| Material | Band gap (eV) |
|---|---|
| Sr₃Sc₂Cu₂S₂O₅ | 3.14 |
| SrGeOSe₂ | 3.16 |
| SrPd₂Ge₂ | 0 |
| Sr₂YTaO₆ | 4.7 |